Sr2TiO3F2
Gap: 3.36 eV

strontium indium oxide (SrIn2O4)
Gap: 3.6 eV

Sr2F2Bi0.667S2
Gap: 1.85 eV

Sr(RuO3)2
Gap: 0.4 eV